Some typical values of the band-gap energy are 2.09 eV for C16H24Br2Cl2CuN2 and 5.3 eV for lanthanum tribromide.